Another example is Cu2.03Zn1.04Ge0.66Si0.31Se4, with a band gap of about 1.47 eV.

Zr₂SeC has a band gap of 0 eV. It is a metal.

For Rb₂MnP₂Se₆, E_g = 2.41 eV.

GaTe0.65Se0.35 possesses a band gap of around 1.8 eV.